Measured properties

SmFe0.95Ru0.05AsO0.85F0.15 (P4/nmm, tetragonal ZrCuSiAs-type (1111), 300 K) was studied experimentally, and its unit cell equals a = 3.935 Å, c = 8.47 Å. C7H7NO2 (P-1, 120 K) was studied experimentally, and its unit cell equals 9.09 Å³ per atom. Na2AgSb (Cmcm) was studied experimentally, and its unit cell equals c = 5.77 Å. Fe4Te3S (P4/nmm) was studied experimentally, and its unit cell equals a = 3.798 Å. Be (P63/mmc, hcp, 300 K) was studied experimentally, and its unit cell equals a = 2.286 Å, c = 3.589 Å. As measured, Tl3AsSe3 (R3m) is found to have a unit cell of a = 9.87 Å, c = 7.094 Å. As measured, CuFe0.333Cr0.667O2 (R-3m, 3-layer polytype) is found to have a unit cell of a = 2.994 Å. SnTe3O8 (Ia-3) was studied experimentally, and its unit cell equals a = 11.144 Å, 14.42 Å³ per atom. As measured, HoRh6Ge4 (P-6m2) is found to have a unit cell of a = 7.142 Å, c = 3.79 Å. RbAg2SbS4 (P3221) was studied experimentally, and its unit cell equals a = 6.63 Å, c = 16.7 Å, 26.49 Å³ per atom. As measured, Ti6O11 (P-1) is found to have a unit cell of b = 7.126 Å. As measured, Tl2WCl6 (Fm-3m) is found to have a unit cell of a = 9.87 Å.